Consider CsPbBr0.9Cl2.1, which has a bandgap of about 2.72 eV. It takes 4.74 eV to lift an electron across the bandgap of SmOCl. CsNiCl3's bandgap is 3.51 eV. The conduction band of C5H6ClN3O2 lies about 2.87 eV above its valence band. E_g(Cs4CuSb2Cl12) = 1.0 eV. The bandgap in Gd2Cl3 amounts to about 0.85 eV.